Consider Li0.02Mg0.99Zr0.99N2, which has a band gap of about 2.0 eV. With a band gap of about 6.97 eV, Ba2Mg(BO2)6 is an insulator. Another example is Cd0.45Mg0.55Se, with a band gap of 2.82 eV. Consider Ca2MgSi2O7, which has a band gap of around 7.0 eV. The accepted value for the band gap of Mg2Ge0.8Si0.2 is 0.71 eV. The accepted value for the band gap of CsMgCl3 is 8.5 eV.